Ti3N4 is characterized by a band gap of 0.93 eV. Take the band gap of Ti4O7 to be approximately 0.25 eV. Rb1.56Ni0.78Ti7.22O16 is a semiconductor. Its band gap is 2.45 eV. Re24Ti5 has a band gap of 0 eV. It is a metal.